| Material | E_g (eV) |
|---|---|
| ScV0.2P0.8O4 | 4.18 |
| CsSc(SeO₃)₂ | 5.2 |